Bandgap
- Bi2ZnOB2O6: 3.03 eV
- boron monosulfide (BS): 3.1 eV
- Ca2BN2Cl: 3.99 eV
- Nb3B2: 0 eV
- CeB2Rh2C: 0 eV
- BaAl2B2O7: 6.19 eV
- SnB2O3F2: 5.1 eV
- BiB2O4(OH): 4.28 eV
- CeIr2B2: 0 eV
- K3Ta3B2O12: 4.0 eV